GeO2 (rutile) has a 4.68 eV band gap. What is the band gap of SrGe2O3S2? It is 3.73 eV. Hg2Nb2O7 possesses a band gap of 1.8 eV. The valence and conduction bands of chromium trioxide are separated by approximately 2.0 eV. What is the band gap of FeZnMo3O8? It is 1.2 eV. How wide is the band gap in Ti0.997V0.003O2? It's 3.16 eV.